| Compound | E_g (eV) |
|---|---|
| La2CrO6 | 2.39 |
| LaIrGe3 | 0 |